The valence and conduction bands of Ca2CdTeO6 are separated by about 3.9 eV. $E_g$(NdTe2) = 0.48 eV.